ZnPS3 has a band gap of about 3.4 eV.

For Zn0.9Ga0.1N0.1O0.9, the band gap is 2.82 eV.